Reported measurements

Experiment gives Zn0.99Fe0.01S (P63mc, nanostructure, UV-visible absorption edge) a band gap of 3.91 eV.
Experiment gives Al0.28In0.04Ga0.68N (P63mc, room-temperature ellipsometry, in the basal plane) a band gap of 3.74 eV.
Experiments find that Li0.02Mg0.99Zr0.99N2 (R-3m, diffuse reflectance) has a band gap of 2.0 eV.